Reported measurements

composition & method & value [K] \\
\hline
SbSI (Pnma): Ferroelectric Curie temperature of crystalline SbSI, a first-order transition from paraelectric Pnma to polar Pna21 on cooling & experiment & 295 \\
MnSiN2 (Pna21, powder): Curie-Weiss temperature of paramagnetic MnSiN2, fitted between 500 and 800 K (negative means antiferromagnetic Mn-Mn exchange dominates; the range may be too near the Néel temperature for a true Curie-Weiss law) & experiment & -832 \\
NbFe2 (P63/mmc, polycrystal): Néel temperature (spin-density-wave antiferromagnetic order) of undoped NbFe2, the x = 0 member of a Nb1-xHfxFe2 series & experiment & 16 \\
Ca3AsN (Pnma, powder): Temperature of the phase transition attributed to the change from the orthorhombic to the cubic antiperovskite on heating, with all As replaced by P (Ca3PN, x = 1); it is higher than the 1025 K of unsubstituted Ca3AsN in the same study. Seen in magnetic susceptibility, not confirmed by diffraction & experiment & 1070 \\
LiTaO3 (R3c): Ferroelectric Curie temperature of LiTaO3 with 58% of the Ta replaced by Nb, up from 873 K in congruent LiTaO3 & experiment & 1215 \\
B (R-3m, powder): Superconducting transition temperature (Meissner effect) of Li-doped alpha-rhombohedral boron: the highest of the range 3.2-7 K found for nominal LixB12 with x = 1.0 to 2.5 (Li added by vapour diffusion, true content not given). Nominal Li2.5B12 conducts like a metal, whereas undoped alpha-boron is a semiconductor & experiment & 7 \\
CrB2 (P6/mmm): Highest superconducting transition temperature induced in CrB2 by pressure, reached at around 100 GPa; at ambient pressure CrB2 is instead an itinerant antiferromagnet & experiment & 7 \\
Cr2CuS4 (Fd-3m, polycrystal): Ferromagnetic Curie temperature with 70% of the Cu replaced by Zn, Cu0.3Zn0.7Cr2S4 (420 K without Zn in the same work) & experiment & 325 \\
Cr2NiO4 (Fd-3m, powder): Temperature below which the cubic spinel distorts to tetragonal (Jahn-Teller transition) in undoped NiCr2O4, the reference for Cu substitution on the Ni site, which raises it & experiment & 317 \\
CeRuPO (P4/nmm): Curie temperature (ferromagnetic order) under 0.71 GPa of hydrostatic pressure, down from 14 K at ambient pressure & experiment & 11.52 \\
FeRh (Pm-3m, film): Rise in the onset temperature of the antiferromagnetic-to-ferromagnetic transition on warming (from 352 K to 376 K) when an added average in-plane strain of -0.30% (compressive) is applied to a (001) film by switching the domains of its BaTiO3 substrate & experiment & 24 \\
La(MnGe)2 (I4/mmm): Neel temperature (antiferromagnetic (001) Mn planes, unchanged down to 2 K) of LaMnFeGe2, with 50% of the Mn replaced by Fe & experiment & 230 \\
AlV2O4 (Fd-3m): Approximate charge-ordering temperature of AlV2O4, below which the cubic Fd-3m spinel distorts along [111] to a rhombohedral structure (the observed low-temperature phase is rhombohedral, not P2/m or Imma) & experiment & 700 \\
Sm2MnNiO6 (P21/c, film): Ferromagnetic Curie temperature of a film with 19% Ni/Mn antisite disorder (Ni and Mn swapped; share of Ni-Ni neighbours by EXAFS, 50% being random); down from 150.1 K at 5% & experiment & 140.1 \\
Na2Mn3Cl8 (R-3m, powder): Nearest-neighbour Mn-Mn exchange J1 in the kagome plane, fitted to measured data; H = -sum over pairs (each once) of J Si.Sj plus a fixed dipolar term, spin length sqrt(S(S+1)) with S = 5/2, positive is ferromagnetic & experiment & 0.09 \\
Ni2Mo3O8 (P63mc, powder): Antiferromagnetic ordering (Néel) temperature with half of the Ni replaced by Fe (FeNiMo3O8), up from 6.0 K in undoped Ni2Mo3O8 & experiment & 50 \\